Forbidden gap
- indium(III) sulfide (In2S3): 2.0 eV
- In2Se3 (R3m): 1.35 eV
- CsInSn2Se6: 1.78 eV
- NaInS2: 2.3 eV
- hexaindium heptasulfide (In6S7): 0.64 eV
- In0.91Ga0.09As: 0.47 eV